Reported measurements

## TiC0.3N0.7 (Fm-3m, 298 to 1273 K)
Lab-measured results
linear thermal expansion coefficient: 9.12 10⁻⁶/K

## Mo0.403V0.597 (Im-3m, 293 to 1073 K)
Lab-measured results
linear thermal expansion coefficient: 8.79 10⁻⁶/K

## Ta0.8Hf0.2C0.94 (Fm-3m, 97.7% dense, 298 to 2273 K)
Lab-measured results
linear thermal expansion coefficient: 7.24 10⁻⁶/K

## Ca2NiN2 (I4/mmm, powder, along c, 293 to 873 K)
Lab-measured results
linear thermal expansion coefficient: 7.1 10⁻⁶/K